Cu0.68Ga0.64Ge0.35S2 is a semiconductor. Its band gap is 2.3 eV.

Another example is gadolinium sulfofluoride, with a band gap of 2.53 eV.